| Material | Band gap (eV) |
|---|---|
| YPO4 | 8.1 |
| YFe2Ge2 | 0 |
| YSeBO2 | 3.45 |
| Ba3Y4O9 | 5.59 |
| Y4O4Se2.83 | 1.28 |
| YS | 0 |